dysprosium monobismuthide
Energy gap: 0 eV

Tl3Bi3(PS4)4
Energy gap: 1.88 eV

Bi2Pb
Energy gap: 0 eV

Ba2Bi3
Energy gap: 0 eV

BaPb0.75Bi0.25O3
Energy gap: 0 eV

BaBiBS4
Energy gap: 2.34 eV

BiAgOS
Energy gap: 1.5 eV

BiPt
Energy gap: 0 eV

bismuth pyrotitanate
Energy gap: 3.0 eV

BiPdTe
Energy gap: 0 eV